The band gap of La2S3 is 2.8 eV. The valence and conduction bands of AgGaGeS4 are separated by about 2.8 eV. It takes 3.34 eV to lift an electron across the band gap of K10Zn4Ge4S17. Cu3LuS3 is characterized by a band gap of 1.5 eV. For GeV4S8 (F-43m), E_g = 0.3 eV. For RbHfCuS3, the band gap is around 1.7 eV. NiS has a 0.15 eV band gap. Ba3FeS4Cl has a band gap of approximately 1.65 eV. K2Ag2Sn2S6 is known to have a band gap of approximately 2.43 eV. GeS0.63Se0.37 has a band gap of around 1.42 eV.